K4Hf3Se14
Bandgap: 2.02 eV

In2Mo15Se19
Bandgap: 0 eV

Ga4SnSe7
Bandgap: 2.55 eV

Ba2ZnCu2(SeO)2
Bandgap: 2.22 eV